For In0.14Ga0.86Sb, E_g = 0.55 eV. Li₃GaP₂ is known to have a band gap of 2.18 eV.